| Crystal | Band gap (eV) |
|---|---|
| GaP0.5As0.5 | 2.03 |
| ZnGeGaN₃ | 3.03 |
| GaNb₄Se₈ | 0.12 |
| In0.7Ga0.3As | 0.58 |
| La3Ga5.5Nb0.5O14 | 3.95 |
| GaPO₄ | 7.1 |